Consider SnC2(SN)2, which has a gap of 3.37 eV.

LaTaO2N is known to have a gap of 1.9 eV.

For Ni4Mo, the gap is zero.

FeZnMo3O8 is a semiconductor. Its gap is approximately 1.2 eV.